Cs2SnBr4.25Cl1.75
Band gap: 3.33 eV

K₂Ag₂SnS₄
Band gap: 2.66 eV

Sr₂SnS₃F₂
Band gap: 3.06 eV

stannic oxide (SnO₂)
Band gap: 3.6 eV

AgInSnSe₄
Band gap: 0.94 eV

Sn₃Se₅S
Band gap: 1.41 eV

Nb₆Sn₅
Band gap: 0 eV

SnSe0.7Te0.3
Band gap: 0.64 eV

TlGaSn₂Se₆
Band gap: 1.86 eV

K₂HgSnSe₄
Band gap: 2.01 eV